[experimental] TmH2 (Fm-3m): unit cell = a = 5.09 Å, 10.99 Å³ per atom
[experimental] C10H8Br2N2Zn (C2/c, 273 K): unit cell = 13.32 Å³ per atom
[experimental] RhGe4 (P3121, 290 K): unit cell = a = 6.191 Å, c = 7.808 Å
[experimental] C5H3Te (P-1, 298 K): unit cell = 13.11 Å³ per atom
[experimental] Ba2Cu2Ni(SO)2 (I4/mmm, powder): unit cell = a = 3.999 Å, c = 19.274 Å
[experimental] Cr3C2 (Pnma): unit cell = a = 5.54 Å, b = 2.833 Å, c = 11.494 Å, 9.02 Å³ per atom
[experimental] LiV2O4 (Fd-3m, powder, normal spinel): unit cell = a = 8.241 Å
[experimental] Ag0.81In0.19 (Fm-3m): unit cell = a = 4.153 Å
[experimental] ZrS (P4/nmm): unit cell = a = 3.55 Å, c = 6.31 Å, 19.88 Å³ per atom
[experimental] Ba3GdRu2O9 (P63/mmc, powder, 6H-perovskite, hexagonal, 300 K): unit cell = a = 5.9 Å, c = 14.6 Å
[experimental] CsCrF4 (P-62m, 293 K): unit cell = a = 9.65 Å, c = 3.857 Å, 17.28 Å³ per atom
[experimental] TmBi2BrO4 (P4/mmm): unit cell = a = 3.853 Å, c = 9.137 Å, 16.95 Å³ per atom
[experimental] K3V5O14 (P31m, 100 K): unit cell = a = 8.697 Å, c = 4.943 Å, 14.72 Å³ per atom
[experimental] C22H14Mn2O8S2 (P-1, 133 K): unit cell = a = 9.629 Å, b = 11.896 Å, c = 12.058 Å
[experimental] Mg(IO3)2 (P21, powder): unit cell = a = 10.947 Å, b = 5.135 Å, c = 10.967 Å
[experimental] BaEr2CoO5 (Immm): unit cell = a = 3.734 Å, b = 5.77 Å, c = 11.421 Å, 13.67 Å³ per atom